The accepted value for the band gap of boron subphosphide (B₆P) is 3.3 eV.

Take the band gap of SrZn₂P₂ to be about 1.7 eV.

What is the band gap of Cs₂MnP₂Se₆? It is around 2.19 eV.

For copper selenophosphate, $E_g$ = 1.35 eV.

For molybdenum phosphide (MoP), the band gap is zero.

Cs₂SnP₂Se₆ possesses a band gap of 2.06 eV.